Another example is LaBiFe2O6, with an energy gap of 2.17 eV.

CeFe9Si4 is a metal ($E_g$ = 0 eV).

UFe2Ge2 is a metal ($E_g$ = 0 eV).

The energy gap of Tm(FeGe)2 is 0 eV, as it is metallic.

With an energy gap of 0.35 eV, KFeS2 is a narrow-gap material.

Take the energy gap of FeS to be approximately 0.1 eV.

K0.8Fe1.6Se2 is a semiconductor. Its energy gap is 0.5 eV.

The accepted value for the energy gap of EuCu3Fe4O12 is 0.12 eV.

Another example is Ca2FeOsO6, with an energy gap of 1.2 eV.

FeSi possesses an energy gap of 0.06 eV.